The bandgap is 2.11 eV for EuAgSeF and 2.0 eV for K2Ag2GeSe4.